The band gap is 2.88 eV in BaGa2SiSe6, against 1.77 eV in GaSe0.32Te0.68. Eu2Ga3Ir has a band gap of 0 eV. It is a metal. For GaN, E_g = 3.4 eV. With a band gap of around 2.1 eV, KGaSnS4 is a semiconductor. Consider Ga0.85In0.15Se, which has a band gap of around 1.89 eV.